Values from experiment

Rb2KDy(VO4)2 (P-3m1, glaserite type, trigonal, 296 K) | lab-measured | unit cell a = 5.973 Å, c = 7.778 Å
AmB9O18 (P21/c, 100 K) | lab-measured | unit cell 11.33 Å³ per atom
BAs (F-43m, zinc blende, 100 K) | lab-measured | unit cell a = 4.774 Å
Gd0.7Y0.3PtMg (P-62m) | lab-measured | unit cell a = 7.353 Å, c = 4.085 Å
Ho2Ge2O7 (Fd-3m, powder, cubic pyrochlore) | lab-measured | unit cell a = 9.897 Å
DyRh2Si2 (I4/mmm) | lab-measured | unit cell a = 4.022 Å, c = 9.9 Å
Cs3Ti2Br9 (P63/mmc, 296 K) | lab-measured | unit cell a = 7.656 Å, c = 18.958 Å
YFe2Zn20 (Fd-3m, cubic CeCr2Al20-type) | lab-measured | unit cell a = 14.1 Å
Na0.75CoO2 (P63/mmc, hexagonal layered) | lab-measured | unit cell a = 2.834 Å, c = 10.94 Å
BeAu (P213, powder, 300 K) | lab-measured | unit cell a = 4.669 Å
CH3O2N4 (Pna21, 173 K) | lab-measured | unit cell a = 6.43 Å, b = 5.666 Å, c = 20.549 Å, 9.36 Å³ per atom
Tb2RuMg2 (I4/mmm, powder) | lab-measured | unit cell a = 3.414 Å, c = 20.542 Å
Bi2I4O13 (P212121, 163 K) | lab-measured | unit cell a = 5.683 Å, b = 12.394 Å, c = 16.849 Å, 15.62 Å³ per atom
MnSb2F12 (P-1) | lab-measured | unit cell a = 5.173 Å, b = 5.549 Å, c = 8.882 Å
EuMn7O12 (C2/m, powder, 100 K) | lab-measured | unit cell b = 7.325 Å
Dy2TiAl3 (R-3m, powder, 295 K) | lab-measured | unit cell a = 5.659 Å